What is the bandgap of Lu3Ga5O12? It is around 5.53 eV.

What is the bandgap of Lu2CoGa8? It has none, as it is a metal.

CuAl0.75Ga0.25O2 exhibits a bandgap of approximately 3.17 eV.

(Al0.17Ga0.83)2O3 (Eg = 4.98 eV) is a wide-gap material.

BaGa4Se7 is a semiconductor whose bandgap is 2.64 eV.

Another example is NdGaO3, with a bandgap of 3.8 eV.